Table 4. Band gap of some solids
Material	Eg (eV)
Cu2.09Zn1.06Ge0.95Se4	1.31
Sr2FeGe2S6O	2.24
Ge38Sb8I8	1.16
Y2AlGe3	0
Rb4GeP4S12	3.0
TiGe2	0